For RhP, the band gap is zero. What is the band gap of BaCd2P2? It is about 1.46 eV. For Fe2P, the band gap is zero. For As0.72P0.28, Eg = 0.17 eV. LaIrP has no band gap: it is a metal. Ag5P(S2Cl)2's band gap is 2.71 eV. GaInP2 exhibits a band gap of approximately 1.9 eV. Take the band gap of IrP2 to be 1.1 eV. What is the band gap of SrPt3P? It has none, as it is a metal. The band gap in B6P amounts to approximately 3.3 eV.